For SiSbTe3, the forbidden gap is about 0.6 eV. The conduction band of sodium antimonate lies 3.6 eV above its valence band. What is the forbidden gap of silver thioantimonite (Ag3SbS3)? It is 1.8 eV. Pb9Sb8S21 is a semiconductor with a forbidden gap of approximately 1.5 eV. For KSb5S8, E_g = 1.82 eV. The forbidden gap in Ca5Ga2Sb6 amounts to around 0.43 eV. For Sn3Sb2, the forbidden gap is zero. The forbidden gap in indium(III) antimonide (InSb) amounts to approximately 0.17 eV. For La2CuSbS5, the forbidden gap is around 2.06 eV. Lanthanum diantimonide is a metal, with no forbidden gap.